AlFeCo2 (Fm-3m, polycrystal): Ferromagnetic Curie temperature of Co1.5FeTi0.5Al, that is Co2FeAl with 25% of its Co replaced by Ti (lowered from above 1200 K in the undoped alloy of the same study) | experimental | value 731 K
Fe5SiB2 (I4/mcm, powder): Spin-reorientation temperature (easy-plane ferromagnet below, easy c axis above) with Ge replacing Si, nominal Fe5Si0.75Ge0.25B2 (0.10 Ge per formula unit by EDS), from 11B NMR; down from 172 K in undoped Fe5SiB2 | experimental | value 142 K
EuO (Fm-3m): Ferromagnetic Curie temperature of Eu1-xBaxO with x = 0.124 of the Eu replaced by Ba (pure EuO: 69 K) | experimental | value 57.5 K
VRu (Pm-3m): Upper end of the temperature interval, 360 down to 110 K, within which ordered near-equiatomic V-Ru alloys were seen to change from the cubic CsCl type (high temperature) to a tetragonal structure (low temperature); not a single sharp transition temperature | experimental | value 360 K